La₃Pd₄Si₄ is metallic, so its band gap is 0 eV. What is the band gap of LaI₃? It is 3.3 eV.